NiMoO4 (P2/c, polycrystal, optical reflectance edge, 295 K) | measured | band gap 1.7 eV
WS2 (P63/mmc, nanostructure, 1 layer, scanning tunnelling spectroscopy, 300 K) | measured | band gap 2.4 eV
YbNbO4 (C2/c, powder, monoclinic fergusonite, UV-vis diffuse reflectance) | measured | band gap 4.9 eV
LiAg3(RuO3)2 (C2/m, powder, optical conductivity) | measured | band gap 0.1 eV
LaOI (P4/nmm, powder, diffuse reflectance) | measured | band gap 4.8 eV
Sb2S3 (Pnma, powder, stibnite, orthorhombic, UV-vis reflectance) | measured | band gap 1.7 eV
In8S2.82Te12.18 (C2/c, powder, monoclinic, optical measurement) | measured | band gap 1.1 eV
CsIO3 (R3m, powder) | measured | band gap 4.2 eV